Laboratory data

compound, source, value [A]
"TaSe2 (P63/mmc, powder, 3 K): In-plane lattice constant a of TaSe2 after the change from 2H to octahedral 1T, at 3 K (absolute value, average P-3m1 cell; larger than in 2H, whose threefold supercell has a = 10.2976 A in the same study)", experimental, 3.4703
"Fe(SbS2)2 (Pnma): Longest Fe-S bonds of the FeS6 octahedron (the Fe-S4 pair) at 7.41 GPa hydrostatic pressure and room temperature, down from 2.627 A at ambient pressure", experimental, 2.529
"Sr2CrReO6 (Fm-3m, film): Out-of-plane lattice constant c (double-perovskite cell) under 0.9% tensile (001) biaxial strain, in-plane a = 7.876 A; the nearly unstrained film on SrTiO3 has c = 7.860 A", experimental, 7.804
Pt (Fm-3m): Change of the first-to-second layer spacing from the bulk value at the clean (1x2) missing-row reconstructed Pt(110) surface (negative: contraction; uncertainty 0.10 A), experimental, -0.27
"RbAlF4 (P4/mbm, powder): Lattice constant c (layer spacing) of the orthorhombic Pmmn phase of RbAlF4 at very low temperature, far below the 282 K transition", experimental, 6.2396
"InN (P63mc, film): Mean Ga-Ga second-neighbour distance with 39.9% of the In in InN replaced by Ga (uncertainty 0.03 A; In-In is 3.52 A in pure InN)", experimental, 3.3
BeO (P63mc): Lattice constant c under 3.8 GPa of hydrostatic pressure (down from 4.3776 Å at ambient pressure), experimental, 4.3524
"In3S4 (Fd-3m): Mean cation-S bond length at the tetrahedral 8a site, shared by Na and In, in the spinel Na0.5In2.5S4 (one cation in six is Na, on the 4-fold site and not the 6-fold one); longer than the 2.46 A of Na-free, cation-deficient In2.67S4, by a stated 1.7%", experimental, 2.511
"GaN (P63mc, film): Approximate displacement of Ca atoms from the Ga site in as-implanted GaN (1e15 Ca per cm2), ascribed to complexes with implantation defects; after annealing at 1100 degC the Ca sits on the exact Ga site", experimental, 0.2
"ZnO (P63mc, film, 11 K): Sb-O nearest-neighbour distance around the Sb dopant in wurtzite ZnO films where Sb is 2-4% of all atoms (±0.02 Å; Sb is about 5+ with 5-6 oxygen neighbours; the host's Zn-O distance is 1.97 Å)", experimental, 1.95
"P (R-3m, 295 K): Hexagonal stacking-axis lattice constant c of A7 phosphorus under 3.0 GPa of pressure at room temperature, measured on decompression (against 8.604 A at 10.0 GPa)", experimental, 9.01
"NiO (R-3m, film): Cubic (rock-salt cell) lattice constant of an annealed NiO film with 0.3 at.% Nb (about 0.6% of the cations); larger than the 4.1775 A of the undoped film made alike", experimental, 4.183
"GaSb (F-43m, film): Ga-Sb nearest-neighbour bond length in single-phase GaSb0.5As0.5 (half of the Sb replaced by As), contracted from 2.640 A in pure GaSb", experimental, 2.619
"ZrSiO4 (I41/amd): Mean (Zr,Hf)-O bond length of the eightfold site with 45% of the Zr replaced by Hf; shorter than the 2.1954 A of the zircon end member in the same study", experimental, 2.1911
"Nb2N (P-31m, film, 24 nm): Out-of-plane (0002) plane spacing (c/2, an absolute length and not a change) of a beta-Nb2N film held in biaxial tension in the (0001) plane by coherent growth on AlN. The in-plane Nb sublattice constant is stretched to about 3.09 A from a quoted bulk 3.055 A. Those two lengths give about +1.1% strain, although the authors state 1.8% tensile", experimental, 2.46
"TiZnO3 (R-3, powder): Shorter of the two (Zn,Mg)-O bond lengths, averaged over Zn and Mg on the shared site, in ilmenite ZnTiO3 with 70% of the Zn replaced by Mg (absolute length; 2.053 A at 20% Mg)", experimental, 2.026
"NbAs (I41md, powder, 295 K): Lattice constant c of tetragonal NbAs under a pressure of 26 GPa at room temperature, down from 11.677 A at 0.47 GPa", experimental, 11.206
"P3N5 (Imm2, powder, 295 K): Lattice constant a (the longest axis, Imm2) of gamma-P3N5 compressed to 9.1 GPa at room temperature, down from 12.8757 A at ambient pressure", experimental, 12.604
"Bi2Te2S (R-3m, polycrystal): In-plane lattice constant of the sqrt7 x sqrt7 supercell (sqrt7 times the simple cell's a) of iodine-doped tetradymite Bi2(Te1.857S1.142)1-xIx at nominal x = 0.005, against 11.2198 A undoped", experimental, 11.217
"Al2O3 (R-3c, powder, 77 K): Mean Cr-O bond length around Cr on the Al site in Al1.55Cr0.45O3 (22.5% of Al replaced), against a mean Al-O length of 1.915 A in pure Al2O3", experimental, 1.965
"LiNbO3 (R3c): Hexagonal lattice constant a of LiNbO3 grown from a congruent melt with 0.0034 wt% B in the charge (only 8-9e-5 wt% B enters the crystal); smaller than the 5.1483 A of undoped congruent LiNbO3, which the authors ascribe to a higher Li/Nb ratio, not to B on Li sites", experimental, 5.1476
"VO2 (P42/mnm, powder, 383 K): Shorter of two fitted V-O first-shell distances (3 O each) in undoped rutile VO2 at 110 °C, the Ge-free reference for a sample with 6% of V replaced by Ge", experimental, 1.925
"AlB2 (P6/mmm, powder, 16 K): In-plane lattice constant a at 16 K of the (0001) AlB2/MgB2 superlattice with one Al plane alternating with one Mg plane (n = 1, ordered MgAlB4, P6/mmm)", experimental, 3.0444
"B13C2 (R-3m, 293 K): Hexagonal lattice constant c under quasi-hydrostatic compression of 30 GPa, down from 12.0661 Å at ambient pressure", experimental, 11.559
"As2Se3 (P21/c, powder): Long in-layer lattice repeat (a of the P21/n cell, beta near 90 degrees) of As2Se3 with S on about 31% of the Se sites, As2.16Se1.91S0.93", experimental, 11.86
"SrHfO3 (Pnma, film): Out-of-plane pseudocubic lattice parameter of a (001) SrHfO3 film under about -3% biaxial strain (negative is compressive; in-plane 3.954 A set by TbScO3), expanded from 4.08 A in unstrained bulk. The strained film is nonpolar, and its octahedral tilts are assigned most likely to I4/mcm rather than the bulk's Pnma", experimental, 4.19
"AlN (P63mc, film): Out-of-plane lattice constant c of wurtzite Al(1-x)Sc(x)N, which stays at this value within 0.005 A as the Sc fraction x rises to 0.20 (Sc leaves c unchanged)", experimental, 4.989
"K2PdBr4 (P4/mmm, 290 K): Mean Pd–halogen bond length over the shared Br/Cl site in K2PdBr0.73Cl3.27 (82% of Br replaced by Cl), shorter than the 2.444 Å of pure K2PdBr4", experimental, 2.347
"InCuS2 (I-42d): Lattice constant c of CuInS2 in the metastable tetragonal CuAu-type structure (P-4m2) instead of chalcopyrite (I-42d), for the one-formula-unit cell, whose c corresponds to half the chalcopyrite c; the value itself, not a difference", experimental, 5.498
"AlF3 (R-3c, powder, 295 K): Hexagonal lattice constant a of R-3c AlF3 compressed to 49.3 GPa, down from 4.9295 Å at ambient pressure", experimental, 4.191
"P3N5 (Imm2, powder, 295 K): Lattice constant b (the shortest axis, Imm2) of gamma-P3N5 compressed to 9.1 GPa at room temperature, down from 2.61745 A at ambient pressure", experimental, 2.601
Ce (Fm-3m): Lattice constant b of orthorhombic Cmcm (alpha-uranium type) alpha'-Ce at 58 kbar, experimental, 5.998